Energy gap
- CuGa0.3Al0.7O2: 2.1 eV
- Cu2ZnSn0.3Ge0.7S4: 1.98 eV
- Cu₂PbSiS₄: 1.69 eV
- CuGaS1.5Se0.5: 2.29 eV